ZnSb2O6 is characterized by a band gap of 3.38 eV. Take the band gap of ZnSnAs2 to be about 0.7 eV. With a band gap of 2.6 eV, MnZn(GeN2)2 is a semiconductor. Ba2ZnCu2(SeO)2 is a semiconductor with a band gap of 2.22 eV. Li2ZnSiS4's band gap is 3.9 eV. Take the band gap of Cu1.93Zn0.98Si1.03Se4 to be around 2.22 eV.